composition	unit cell (measured)
In0.88997Pb0.11003 (I4/mmm, 78 K)	c = 5.01 Å
C6H6Cl2HgNO (P-1, 150 K)	12.9 Å³ per atom
NiH4C2S4N2 (P21/c)	14.8 Å³ per atom
Nb3Au (Im-3m)	a = 3.28 Å
Rb2AgSbS4 (P21/c)	28.9 Å³ per atom
Eu2H16S3O20 (C2/c, 120 K)	9.9 Å³ per atom
H10C6N8O5 (P-1, 150 K)	8.9 Å³ per atom
EuSc3B4O12 (C2/c, 293 K)	10.9 Å³ per atom
Te2H2O3F4 (Fdd2)	a = 11.63 Å, b = 20.93 Å, c = 4.76 Å, 13.2 Å³ per atom
CaZrF6 (Fm-3m, powder, 295 K)	a = 8.46 Å
SrTmCuS3 (Cmcm, KZrCuS3 type, orthorhombic, Cmcm setting, 300 K)	a = 3.92 Å, b = 12.95 Å, c = 10.06 Å
MgCu2O3 (Pmmn)	a = 4 Å, b = 9.35 Å, c = 3.19 Å, 9.9 Å³ per atom
LiMn2O4 (Fd-3m, polycrystal, 298 K)	a = 8.25 Å
Ti0.7Nb0.3S2 (P-3m1)	a = 3.39 Å, c = 5.74 Å
RbSb (P21/c, 293 K)	a = 7.36 Å, b = 7.13 Å, c = 13.79 Å
BC6OF5 (C2/c, 173 K)	11.5 Å³ per atom
Fe(Al0.092Ga0.908)3 (P42/mnm)	a = 6.26 Å, c = 6.55 Å
V3Pt (Pm-3n)	a = 4.81 Å, 13.9 Å³ per atom
Ce6Mg23C (Fm-3m, 298 K)	a = 14.53 Å, 25.6 Å³ per atom
C14H5F5 (P-1, 160 K)	11.7 Å³ per atom
CsAgSe4 (P212121)	a = 5.86 Å, b = 9.09 Å, c = 13.88 Å, 30.8 Å³ per atom
KNaLaNbO5 (P4/nmm, powder, 295 K)	a = 5.8 Å, c = 8.27 Å
U3Ga5 (Cmcm)	a = 9.4 Å, b = 7.58 Å, c = 9.39 Å, 20.9 Å³ per atom
LiFeP (P4/nmm, powder, tetragonal Cu2Sb type)	a = 3.69 Å, c = 6.04 Å